Another example is KHgSb, with a band gap of 0.2 eV.

For Hg, the band gap is zero.

HgI₂ (tetragonal) possesses a band gap of 2.13 eV.

HgMg₂ has a band gap of 0 eV. It is a metal.